What is the bandgap of LaRhGe3? It has none, as it is a metal. With a bandgap of 4.43 eV, BaGeOS2 is a wide-gap material. Another example is Cu0.65Ga0.615Ge0.375S2, with a bandgap of around 2.36 eV. Mn5Ge3 is a metallic conductor, and has no bandgap. How wide is the bandgap in Ge0.946Sn0.054? It's 0.61 eV. What is the bandgap of Ta2Ge? It has none, as it is a metal. For SrMnGe2O6, Eg = 3.39 eV. Cu2GeS3 is a semiconductor whose bandgap is around 1.59 eV. For Y6Ge2.5S14, Eg = 1.71 eV. Take the bandgap of Ti0.77Ge0.23O2 to be about 3.03 eV.